| Material | $E_g$ (eV) |
|---|---|
| CePd2Si2 | 0 |
| CeTmS3 | 1.3 |